Table 5. Band gap of some solids
Material	$E_g$ (eV)
LiAg3(RuO3)2	0.1
Na3C3N3O3	5.06